Task: give the experimental result for RbFe2F6 (Pnma, at low temperature).
Answer: magnetic order antiferromagnetic

Task: give the experimental result for NpNi2 (Fd-3m, of the Np moments, down to 4 K, by magnetisation and neutron diffraction, for Np).
Answer: magnetic order ferromagnetic

Q: What magnetic order has been measured for GdIn (Pm-3m)?
A: antiferromagnetic.

Task: give the experimental result for BaO7Si2V (I4/m, with the V⁴⁺ spins paired into singlets, down to 2 K, from the magnetic susceptibility, on a powder).
Answer: magnetic order none

Task: give the experimental result for Er0.5Ho0.5Mn6Sn6 (P6/mmm, hexagonal MgFe6Ge6-type).
Answer: magnetic order ferrimagnetic

Q: What magnetic order has been measured for Bi4Fe5O13F (P42/mbc, powder, tetragonal Cairo pentagonal, 1.5 K)?
A: antiferromagnetic.

Task: give the experimental result for CoN (F-43m).
Answer: magnetic order none

Task: give the experimental result for BaCe2MnS5 (I4/mcm, of the Mn moments, down to 2 K, by magnetic susceptibility and specific heat, on a polycrystal, for Mn).
Answer: magnetic order antiferromagnetic

Q: What magnetic order has been measured for AgCrSe2 (R3m, powder, hexagonal delafossite-type, polar R3m, 1.5 K)?
A: antiferromagnetic.

Task: give the experimental result for Fe2O4Y (R-3m, by magnetisation measurements, on a single crystal).
Answer: magnetic order antiferromagnetic

Q: What magnetic order has been measured for KCuCl3 (P21/c, with its spins paired in weakly coupled dimers, by inelastic neutron scattering)?
A: none.

Task: give the experimental result for Cr6Ge6Tb (P6/mmm, with canted moments, by neutron diffraction, on a powder).
Answer: magnetic order ferrimagnetic

Q: What magnetic order has been measured for Ni50Mn35Sn15 (Fm-3m, cubic L2_1 Heusler (austenite))?
A: ferromagnetic.

Task: give the experimental result for Yb2CdSe4 (Fd-3m, in an XY-type Γ5 pattern with k = 0, at 0.45 K, by neutron diffraction, on a powder).
Answer: magnetic order antiferromagnetic

Q: What magnetic order has been measured for UAsS (P4/nmm, down to 1.8 K, by magnetisation, on a single crystal)?
A: ferromagnetic.

Task: give the experimental result for MnCuAs (Pnma, of the Mn moments, with nearest Mn neighbours antiparallel, at 6 K, by neutron diffraction, on a single crystal, for Mn).
Answer: magnetic order antiferromagnetic

Task: give the experimental result for PrRu2Si2 (I4/mmm, of the Pr moments, by magnetisation measurements, on a single crystal, at low temperature, for Pr).
Answer: magnetic order ferromagnetic

Q: What magnetic order has been measured for Na2MnGe2Se6 (I4/mcm, at low temperature)?
A: antiferromagnetic.

Q: What magnetic order has been measured for La4Co4Pb (Pbam, orthorhombic La4Co4X type)?
A: antiferromagnetic.

Q: What magnetic order has been measured for LiCuVO4 (Imma, orthorhombic)?
A: antiferromagnetic.

Q: What magnetic order has been measured for FeAl2O4 (Fd-3m, with only short-range spin correlations, down to 4 K, by polarised neutron scattering, on a polycrystal)?
A: none.

Q: What magnetic order has been measured for NpS (Fm-3m)?
A: antiferromagnetic.

Task: give the experimental result for MgO6OsSr2 (I4/m, at low temperature).
Answer: magnetic order antiferromagnetic

Task: give the experimental result for NaMnAs (P4/nmm, powder, tetragonal Cu2Sb-type).
Answer: magnetic order antiferromagnetic